| Crystal | Bandgap (eV) |
|---|---|
| Nb0.1Ti0.9 | 0 |
| NaNbO₃ | 3.4 |
| CuNbO₃ (monoclinic) | 2.0 |
| NbSiAs | 0 |
| Nb₃Sb | 0 |
| Nb0.78Ta0.22CuO3 | 1.97 |